The band gap is 0 eV for UIr3, 0 eV for UAuCu4, 0 eV for UPd2Sn, 0 eV for USbTe, 0 eV for UCu2Sn, 0 eV for UCuSn, 0 eV for UCoGe, 0 eV for URhIn5, 0 eV for metallic uranium and 0 eV for Pd2SnU2.